Measured properties

CsP(HO2)2 (P21/m) | measured | elastic constant C46 -2.25 GPa